Some typical values of the forbidden gap are 0.9 eV for CuTlTe2, 1.44 eV for Tl2SnS3, 0.74 eV for TlSe, 2.38 eV for TlInGe2Se6, 0.86 eV for TlInTe2, 0.4 eV for TlBiS2, 1.08 eV for Tl2Sn(AsSe3)2, 0 eV for Tl, 3.2 eV for TlCl and 1.17 eV for Tl2Sn2S5.